| Crystal | Band gap (eV) |
|---|---|
| MgB7 | 1.9 |
| Mg2Si | 0.78 |